Tl4GeS4
Band gap: 2.1 eV

TlTaS3
Band gap: 0.78 eV